{"formula": "Sb2Te3 (R-3m, at 300 K, by spin-resolved photoemission, on a single crystal)", "source": "lab-measured", "band topology": "strong"}
{"formula": "SrPb (Cmcm, at 200 K, by angle-resolved photoemission, on a single crystal)", "source": "lab-measured", "band topology": "crystalline"}